CeNi has no band gap: it is a metal. For La₃Ni₂B₂N₃, the band gap is zero. What is the band gap of Li0.016Ni0.984O? It is approximately 3.85 eV. CeNiGe₃ has no band gap: it is a metal.